Experimental results

## AgPH12C6SN3 (P212121, 150 K)
Measured results
unit cell: a = 8.03 Å, b = 9.85 Å, c = 14.38 Å, 11.9 Å³ per atom

## CuH3C3S3BrN3 (Pa-3, 293 K)
Measured results
unit cell: a = 11.88 Å, 15.0 Å³ per atom

## Li2U2Cr3O23 (P21/c, 296 K)
Measured results
unit cell: 16.3 Å³ per atom

## Al3Sc0.91Nb0.09 (Pm-3m)
Measured results
unit cell: a = 4.1 Å

## TiNb (Im-3m)
Measured results
unit cell: a = 3.29 Å

## BaCu2As2O8 (P21/c)
Measured results
unit cell: 13.9 Å³ per atom

## C7H6ClNO4S (P-1, 298 K)
Measured results
unit cell: a = 6.98 Å, b = 8.23 Å, c = 8.79 Å

## C16H11ClO (P1, 100 K)
Measured results
unit cell: a = 3.86 Å, b = 6.52 Å, c = 12.17 Å